| Crystal | Eg (eV) |
|---|---|
| CF0.5 | 2.2 |
| Na₂Ca₂(CO₃)₃ | 6.05 |
| Ag₂CO₃ | 2.5 |
| Rb₂PdC₂ | 2.77 |
| GdRh₃C | 0 |
| C₈H₆Cl₂N₂ | 3.8 |
| V₆C₅ | 0 |
| BC₂N | 2.0 |
| C (diamond) | 5.47 |
| LiCaAlF₆ | 12.65 |